Measurements on TbAlNi (P-62m) yield a unit cell of a = 6.899 Å, c = 3.975 Å, 18.21 Å³ per atom.
By experiment, one obtains for TeO3 (R-3c, powder) a unit cell of a = 4.901 Å, c = 13.03 Å.
By experiment, one obtains for Nb0.3Ta0.7Se2 (P63/mmc) a unit cell of a = 3.439 Å, c = 12.67 Å.
Measurements on BaYAgSe3 (Cmcm, 115 K) yield a unit cell of a = 4.239 Å.
Measurements on Li2MgSn3S8 (Fd-3m, spinel, Mg/Sn disordered on octahedral site, 293 K) yield a unit cell of a = 10.572 Å.
By experiment, one obtains for C9H4BrN3S2 (P21/c, 293 K) a unit cell of 13.59 Å³ per atom.
Measurements on LiUBO5 (P21/c) yield a unit cell of 12.58 Å³ per atom.
By experiment, one obtains for BS2 (P21/c) a unit cell of 21.33 Å³ per atom.
By experiment, one obtains for CePdZn (P-62m) a unit cell of a = 7.399 Å, c = 4.014 Å.
By experiment, one obtains for Mo4Tb2Al3C3 (C2/c, powder, monoclinic i-MAX, 300 K) a unit cell of a = 9.542 Å, b = 5.522 Å, c = 14.06 Å.
By experiment, one obtains for CaCrF5 (C2/c) a unit cell of a = 9.005 Å, b = 6.472 Å, c = 7.533 Å.
Measurements on AsH8C2NO3 (P21, 100 K) yield a unit cell of 9.12 Å³ per atom.
By experiment, one obtains for CuFePt6 (Pm-3m) a unit cell of a = 3.864 Å.
By experiment, one obtains for MnBi4S7 (C2/m, 293 K) a unit cell of 24.44 Å³ per atom.
By experiment, one obtains for ZnPH7C5NClO4 (P21/c, 298 K) a unit cell of 11.25 Å³ per atom.
Measurements on C10H10Cl4N2Pt (C2/m, 173 K) yield a unit cell of b = 11.695 Å.